Reported measurements

CaMg2 (P63/mmc) by measurement -> shear modulus 21.3 GPa
Y2O3 (Ia-3, 295 K) by measurement -> shear modulus 66.3 GPa
Ti6AlSiC4 (P63/mmc, 300 K) by measurement -> shear modulus 136.8 GPa
CaMg(SiO3)2 (C2/c) by measurement -> shear modulus 72.7 GPa
Mo2C (Pbcn) by measurement -> shear modulus 139 GPa
B4C (R-3m, polycrystal, 295 K) by measurement -> shear modulus 193 GPa
Ba2YCu3O7 (Pmmm, corrected for porosity, extrapolated to 0 K, by ultrasonic pulse-echo measurement, on a polycrystal) by measurement -> shear modulus 63.1 GPa
YS (Fm-3m) by measurement -> shear modulus 48.88 GPa
UB2 (P6/mmm, polycrystal) by measurement -> shear modulus 145.5 GPa
Ti0.94Ga0.06 (P63/mmc, hcp alpha Ti solid solution) by measurement -> shear modulus 46 GPa
Ta (Im-3m) by measurement -> shear modulus 68.7 GPa
Si (Fd-3m) by measurement -> shear modulus 66.5 GPa